Values from experiment

| formula | unit cell, lab-measured |
|---|---|
| CaTiO3 (Pnma, polycrystal, 295 K) | a = 5.446 Å |
| Mn3Cu0.5Sn0.5N0.86 (Pm-3m, 10 K) | a = 3.958 Å |
| Ba2YbTaO6 (Fm-3m) | a = 8.39 Å, 14.77 Å³ per atom |
| RbH3C3SN2O3 (I41/a, 296 K) | a = 9.733 Å, c = 29.941 Å, 13.64 Å³ per atom |